Band gap
- Sm₄Se₃O₄: 1.9 eV
- Ba₃LaNb₃O₁₂: 4.07 eV
- Ca₂NiOsO₆: 0.33 eV
- WO₃: 2.7 eV
- K₆Sb₁₂O₁₈(SbS₃)₂: 2.25 eV
- La₂Co₂Se₂O₃: 1.4 eV